Cadmium osmate exhibits a band gap of around 0.08 eV.

The band gap in cadmium antimonide amounts to 0.45 eV.

E_g(cadmium phosphorus triselenide (Cd2P2Se6)) = 2.28 eV.

YbCdSn is a metal (E_g = 0 eV).

The valence and conduction bands of Pb0.1Cd0.9I2 are separated by approximately 2.96 eV.

The valence and conduction bands of copper cadmium germanium sulfide (Cu2CdGeS4) are separated by 2.05 eV.